Energy gap
- Ti0.995Cu0.005O2: 3.17 eV
- Cu3Pt: 0 eV
- copper thiogallate (CuGaS2): 2.43 eV
- Cu6GeWSe8: 1.59 eV
- Cu6Ge6O24H12: 3.76 eV
- Cu6Sn5: 0 eV
- cuprous aluminum chloride (CuAlCl4): 4.39 eV
- Sr0.95Ti0.995Cu0.005O3: 3.3 eV
- Cu2BaSiSe4: 2.62 eV
- copper(I) azide: 4.17 eV